## DyGe2Ir (Immm, by magnetometry)
Measured results
magnetic order: antiferromagnetic

## Rb2Ni3S4 (Fmmm, down to 2 K, by magnetic susceptibility, on single crystals)
Measured results
magnetic order: none

## TbNi4Si (Cmmm, of the Tb moments, at 1.5 K, by neutron diffraction, on a powder, for Tb)
Measured results
magnetic order: ferromagnetic

## Gd2MgGe2 (P4/mbm)
Measured results
magnetic order: antiferromagnetic

## Ho2Ni12P7 (P-6, of the Ho moments, in a collinear pattern, by neutron diffraction, on a powder, at low temperature, for Ho)
Measured results
magnetic order: antiferromagnetic

## Ni3S4 (Fd-3m, by magnetic measurements, on a sample made from aqueous solutions, at low temperature)
Measured results
magnetic order: ferrimagnetic

## CeMnAsO (P4/nmm, of the Ce moments, C-type for Mn, with Ce's moments ordered too, at 2 K, by neutron diffraction, on a powder, for Ce)
Measured results
magnetic order: antiferromagnetic

## LaTiO3 (Pnma, orthorhombic perovskite)
Measured results
magnetic order: antiferromagnetic